Table 3. Band gap of some solids
Material	Eg (eV)
CrAg(PS3)2	1.32
FeP2	0.37
LiEuPSe4	2.0
Mg3P2	1.6
MoRuP	0
LiMgP0.83V0.17O4	3.9